Rb2Sn4S9 is a semiconductor. Its band gap is around 2.56 eV. Consider RbSnAsS5, which has a band gap of about 2.07 eV.